Tl₂Au₄S₃ is a semiconductor with a bandgap of about 1.63 eV. For Li₂CoSn₃S₈, the bandgap is around 1.36 eV.